Bi4ClI3O4 is characterized by a gap of 1.81 eV.

The accepted value for the gap of tin diiodide is 2.4 eV.

Going from bismuth oxide iodide to CsAu(IO3)4, the gap rises from 1.79 eV to 2.6 eV.